GaPO4 is an insulator whose band gap is about 7.1 eV.

For TiOsP, the band gap is zero.

$E_g$(TlDyP2Se6) = 2.03 eV.

With a band gap of 2.33 eV, Al0.44In0.56P is a semiconductor.